What is the bandgap of CsGeI3? It is 1.6 eV. Consider GeAs, which has a bandgap of 0.8 eV. GePt is a metal, with no bandgap. The bandgap of Sr2ZnGe2OS6 is approximately 3.3 eV. For Ag2ZnGeS4, $E_g$ = 2.5 eV. Ge10Lu5Rh4 is a metallic conductor, and has no bandgap. With a bandgap of 2.25 eV, EuCdGeSe4 is a semiconductor. Take the bandgap of RbGeCl3 to be 3.9 eV. Tl4GeS4 exhibits a bandgap of 2.1 eV. SrMnGe2O6's bandgap is around 3.39 eV.